MgNi3C (Pm-3m): Slope of the superconducting transition temperature with hydrostatic pressure, dTc/dP, between 0 and about 17 kbar (positive: Tc rises under compression), for a sample with ambient Tc of 7.4 K by measurement -> value 1.34 1e-2 K/kbar